LaRhP is metallic, so its band gap is 0 eV.

LaCo9Si4 is a metal, with no band gap.

Kr has a band gap of 11.61 eV.

KC8 is metallic, so its band gap is 0 eV.